| Material | Eg (eV) |
|---|---|
| Al2(FeSi)3 | 0.18 |
| Si0.046Ge0.945Sn0.009 | 0.7 |
| calcium magnesium silicide (CaMgSi) | 0.26 |
| magnesium silicide | 0.78 |